## Be2SiO4 (R-3, at 298.15 K, by low-temperature adiabatic calorimetry)
Lab-measured results
standard entropy: 63.4 J/(mol K)

## AgCSN (C2/c, 298 K)
Lab-measured results
standard entropy: 131 J/(mol K)

## Fe3Se4 (C2/m, 298.15 K)
Lab-measured results
standard entropy: 279.8 J/(mol K)

## Cu0.5Au0.5 (Fm-3m, 298.15 K)
Lab-measured results
standard entropy: 41.36 J/(mol K)